For AlLa3, the bandgap is zero.

The accepted value for the bandgap of GdAlO3 is about 7.08 eV.